Cu2ZnSnS1.84Se2.16 is known to have a band gap of approximately 1.27 eV. E_g(CsCdCeSe₃) = 2.4 eV. The band gap of EuErCuSe₃ is 1.79 eV. Another example is Li₂In₂GeSe₆, with a band gap of around 2.3 eV. Bi1.5Sb0.5Te1.7Se1.3 is a narrow-gap material with a band gap of 0.24 eV. For Li₃Ge₃Se₆, the band gap is approximately 2.08 eV. With a band gap of 1.0 eV, IrSe₂ is a semiconductor. Going from HfSe₃ to Na₄SnSe₄, the band gap rises from 1.02 eV to 2.17 eV. Hg0.316Cd0.684Se is known to have a band gap of about 1.03 eV.